Reported measurements

Experiments find that Li2MgSiO4 (P21/c) has a unit cell of 10.5 Å³ per atom.

Experiment gives Pr2FeCoO6 (Pnma) a unit cell of a = 5.47 Å, c = 5.44 Å.

Experiments find that Fe8CoNi (Im-3m) has a unit cell of a = 2.87 Å.

Experiment gives TbMg2Cu9 (P63/mmc) a unit cell of a = 4.99 Å, c = 16.16 Å.

Experiments find that CaAl2Ge2 (P-3m1, powder) has a unit cell of a = 4.17 Å, c = 7.17 Å.

Experiments find that CoO (Fm-3m) has a unit cell of a = 4.27 Å, 9.7 Å³ per atom.

Experiment gives Zr3N4 (Pnma, powder) a unit cell of c = 10.82 Å.

Experiment gives ScSi7Rh3 (R-3c) a unit cell of a = 7.51 Å, c = 19.69 Å, 14.6 Å³ per atom.

Experiment gives P3H18OsC6S6O6 (C2/c, 298 K) a unit cell of 12.8 Å³ per atom.

Experiments find that CsPrCdTe3 (Cmcm, 293 K) has a unit cell of a = 4.59 Å, b = 16.77 Å, c = 12.02 Å, 38.6 Å³ per atom.

Experiment gives Ni0.328Au0.672 (Fm-3m, nanostructure) a unit cell of a = 3.93 Å.

Experiment gives C3H3S (P21/c, 296 K) a unit cell of 10.7 Å³ per atom.

Experiments find that Co2TiO4 (Fd-3m) has a unit cell of a = 8.45 Å.

Experiment gives HfGe2 (Cmcm, polycrystal) a unit cell of a = 3.79 Å.

Experiments find that CuH14C3S3N6ClO (P2/c) has a unit cell of 11.6 Å³ per atom.

Experiments find that GaS (P63/mmc) has a unit cell of a = 3.59 Å, c = 15.49 Å.